Values from experiment

GaN (P63mc): relative change of the refractive index per bar of hydrostatic pressure, (1/n) dn/dP (negative: the index falls), at room temperature, up to 5.5 GPa by measurement -> value -0.2 × 10⁻⁶ per bar